The conduction band of Li3Sb (hexagonal) lies 1.0 eV above its valence band.

It takes approximately 4.15 eV to lift an electron across the band gap of LiGaS2.

It takes around 3.76 eV to lift an electron across the band gap of Li2CdSiS4.

For Li2SrSiS4, the band gap is around 3.94 eV.

Consider LiBa2InS4, which has a band gap of 3.05 eV.

The band gap in LiCdP amounts to about 1.3 eV.

The valence and conduction bands of Li2GeO3 are separated by about 6.0 eV.

With a band gap of 4.15 eV, Li3GaN2 is a wide-gap material.

LiMo6S8 is metallic, so its band gap is 0 eV.

With a band gap of 3.91 eV, Li6PS5I is a wide-gap material.